Mn(BiTe2)2
Band-gap energy: 0.17 eV

BiMnO3
Band-gap energy: 0.9 eV